What is the band gap of RbTaN₂? It is 2.5 eV.

For NbN0.8, the band gap is zero.

Silicon nitride (Si₃N₄) is an insulator with a band gap of around 5.05 eV.

Al₅C₃N possesses a band gap of 2.2 eV.

What is the band gap of zirconium(III) nitride (ZrN)? It has none, as it is a metal.

Sr(ZnN)₂ is characterized by a band gap of 1.6 eV.